Values from experiment

compound	refractive index (experimental)
Na2NiS2O12H8 (P21/c, powder, at 589 nm, least principal value)	1.518
LiAlSiO4 (R3, for visible light polarised along c)	1.586
Na2MgS2O12H8 (P21/c, powder, at 589 nm, greatest principal value)	1.492
CdSb (Pbca, along a)	4.7
Na2SO4 (Fddd, at 589 nm, least principal value)	1.471
Fe0.7Mg0.2Mn0.1O2H2 (P-3m1, at 589 nm, along c)	1.722
Ag3AsS3 (R3c, at 4620 nm, along c)	2.5178
Rb2CrO4 (Pnma, powder, at 589 nm, middle principal value)	1.725
RbCoCl3 (P63/mmc, at 589 nm, in the basal plane)	1.668
SrFBr (P4/nmm, powder, at 589 nm, in the basal plane)	1.728
KHCO3 (P21/c, at 589 nm, least principal value)	1.38
HgS (P3121, at 620 nm, along c, 295 K)	3.256
NaCu2H3(SO5)2 (C2/m, at 589 nm, middle principal value)	1.655
Mg0.23Zn0.77O (P63mc, in the basal plane)	1.822
Be2BH3O5 (P3c1, at 589 nm, along c)	1.4884
KAuC2N2 (R-3, powder, at 589 nm, in the basal plane)	1.602
PbSO3 (P21/m, at 589 nm)	2.052
Na2CrO4 (Cmcm, powder, at 589 nm, least principal value)	1.765
CaCO3 (Pnma, powder, at 589 nm, least principal value)	1.529
Ca3Cr2(SiO4)3 (Ia-3d, at 589 nm)	1.865
TlCl (Pm-3m, at 750 nm)	2.198
YPO4 (I41/amd, at 589 nm, along c)	1.82
Al1.08Ga0.92O3 (R-3c, in the basal plane)	1.825
ZnSe (F-43m, polycrystal, at 10500 nm, 293 K)	2.4033